Zn0.51Mn0.49Ga2Se4 is characterized by a bandgap of approximately 2.38 eV. The bandgap in Y₃Ga₅O₁₂ amounts to 6.6 eV. $E_g$(CuGa₃Se₅) = 1.82 eV. Ga₄Fe₃ is a metal ($E_g$ = 0 eV). What is the bandgap of CuGa0.95In0.05Se2? It is 1.65 eV. V₃Ga is metallic, so its bandgap is 0 eV.